Band-gap energy
- Pb0.83Sn0.17Se: 0.11 eV
- PbMo6Se8: 0 eV
- palladium diselenide: 0.4 eV
- palladium hydride (PdH): 0 eV